Cu2EuGeS4 is characterized by an energy gap of approximately 2.32 eV.

Another example is BaSr2Sc2Cu2S2O5, with an energy gap of approximately 3.21 eV.